| Compound | Gap (eV) |
|---|---|
| BaMnSnS4 | 1.9 |
| La(OH)SO4 | 5.18 |
| Li2TeS3 | 1.95 |
| Na6Pb3(PS4)4 | 2.7 |
| Na2BaSnS4 | 3.27 |
| K3Ta2AsS11 | 2.21 |